TeO2
Band-gap energy: 3.8 eV

LaTaO2N
Band-gap energy: 1.9 eV

Lu0.5Tb0.5VO4
Band-gap energy: 3.0 eV

Ca3Al2Ge3O12
Band-gap energy: 6.0 eV

Ca2CuO2Cl2
Band-gap energy: 2.04 eV

LiGaO2
Band-gap energy: 5.6 eV

HfO2
Band-gap energy: 5.8 eV

Ag5Pb2O6
Band-gap energy: 0 eV

Sr3Ti2O7
Band-gap energy: 3.2 eV

Ni3(PO4)2
Band-gap energy: 4.74 eV